| Material | $E_g$ (eV) |
|---|---|
| LaCo₉Si₄ | 0 |
| LaNi₄Cu | 0 |